CsPb2Cl0.93Br4.07 has a 3.88 eV band gap.

What is the band gap of CsLiMoO₄? It is approximately 4.2 eV.

CsTl0.9Cl3 is a semiconductor. Its band gap is 2.5 eV.

CsH₃(SeO₃)₂ (E_g = 4.77 eV) is a wide-gap material.